The valence and conduction bands of Y4AlSiNO8 are separated by 4.56 eV. The band gap of CsNbWO6 is 3.5 eV. Take the band gap of vanadium(III) oxide chloride to be 2.0 eV. Strontium tetraborate (SrB4O7) has a band gap of about 10.33 eV.